Reported measurements

| formula | value [mol %], measured |
|---|---|
| Fe2As (P4/nmm, polycrystal): Solubility limit of Sb in tetragonal Fe2As at 800 degC, in equilibrium with bcc Fe and hexagonal Fe1+x(Sb,As), as Sb's share of all atoms in the Fe2As phase (about 8% of the As sites); a phase-equilibrium limit, not an enthalpy | 2.8 |